LaOs4As12 has no band gap: it is a metal.

La3LuSe6 is a semiconductor whose band gap is 1.26 eV.